Table 2. Gap of some solids
Material	Eg (eV)
Na₂Ga₂SnS₆	2.29
CGSe (CuGaSe₂)	1.68
In0.7Ga0.3As	0.58
Ba₂YGaTe₅	1.08
HfV₂Ga₄	0
gallium monoselenide (GaSe)	2.05